Rhenium (Re) has a bandgap of 0 eV. It is a metal.

ReSi1.75 is known to have a bandgap of approximately 0.15 eV.